Elemental sulfur (S) is a semiconductor with a band gap of 2.6 eV.

What is the band gap of Cd(LuS2)2? It is around 2.5 eV.